Some typical values of the band gap are 1.1 eV for Sn2S3, 3.0 eV for LaMg6Ga6S16, 1.09 eV for EuZrS3, 1.98 eV for CaIn2S4, 4.1 eV for Al2S3 and 2.4 eV for CdTm2S4.